Band gap
- Sr3.00N0.92O0.060Sb1.00: 1.15 eV
- SrZnSiSe4: 1.93 eV